The accepted value for the band gap of hafnium disulfide (HfS₂) is 1.96 eV.

The accepted value for the band gap of lithium gallium disulfide (LiGaS₂) is about 4.15 eV.

SnBi₂S₄ exhibits a band gap of around 0.54 eV.

Antimony sulfide bromide's band gap is 2.22 eV.

KYbSiS₄ has a 2.34 eV band gap.

Sodium thiophosphate is a wide-gap material whose band gap is approximately 4.05 eV.

C₁₄H₈S₂'s band gap is about 3.25 eV.

The conduction band of Cu₂BaSnSe₃S lies 1.55 eV above its valence band.

Take the band gap of LaErS₃ to be about 1.6 eV.

The band gap of Ag₂S (monoclinic) is 1.0 eV.